Lu2Fe3Si5
Gap: 0 eV

PbFe2Te4
Gap: 0.55 eV

iron(II) pyroborate
Gap: 3.6 eV

Fe5Si3
Gap: 0 eV

LaFe0.5Mo0.5O3
Gap: 2.03 eV

iron disilicide
Gap: 0.85 eV

triiron tetraselenide
Gap: 0 eV

cadmium ferrite
Gap: 2.3 eV

LaFe2As2
Gap: 0 eV

ferric titanate (Fe2TiO5)
Gap: 2.2 eV